The valence and conduction bands of Cs4PbI6 are separated by about 3.38 eV. The band gap of Rb2Au2I6 is 1.11 eV. It takes about 4.37 eV to lift an electron across the band gap of LiIO3. The conduction band of LaOI lies 4.82 eV above its valence band. With a band gap of 3.7 eV, Co(IO3)2 is a wide-gap material. Consider Hg3Te2I2, which has a band gap of 1.93 eV.